La3Sn5
Band gap: 0 eV

barium metastannate (BaSnO3)
Band gap: 3.1 eV